Laboratory data

H6C3O (P21/c, 293 K) was studied experimentally, and its unit cell equals 8.1 Å³ per atom.